Some typical values of the bandgap are 1.3 eV for KHfCuSe3, 0.27 eV for Bi2Se3, 0.6 eV for RhSe2 and 1.3 eV for NaSbSe2.